The accepted value for the bandgap of Ba3In2Cu2Se2O5 is 1.32 eV. Rhodium diselenide's bandgap is around 0.6 eV. Lithium aluminum selenide is known to have a bandgap of 3.6 eV. Cu2BaSnSeS3 has a bandgap of 1.8 eV. The conduction band of Cu2GeS2.4Se0.6 lies approximately 1.57 eV above its valence band. Cu2BaSnSe3S has a bandgap of 1.55 eV. The valence and conduction bands of Nb3Se12I are separated by around 0.2 eV. PrMo6Se8 has a bandgap of 0 eV. It is a metal. Li0.5Ag0.5GaSe2's bandgap is approximately 2.2 eV. Cu2GeS0.6Se2.4 exhibits a bandgap of 1.07 eV.